Ba1.764H2.529I
Band gap: 3.1 eV

Nb3Se12I
Band gap: 0.2 eV

Cs2TiI2Br4
Band gap: 1.38 eV

BiI
Band gap: 0.14 eV

Ba0.999Eu0.001ClI
Band gap: 6.26 eV

RbIO3
Band gap: 4.0 eV